| Material | Eg (eV) |
|---|---|
| Be5Os | 0 |
| uranium beryllide (UBe13) | 0 |
| beryllium (Be) | 0 |
| Nb3Be2 | 0 |
| NpBe13 | 0 |
| NaBi3O4Cl2 | 3.04 |
| Bi2MoO6 | 2.7 |
| BiOIO3 | 3.2 |
| Bi2BrIO2 | 1.86 |
| PtBiTe | 0 |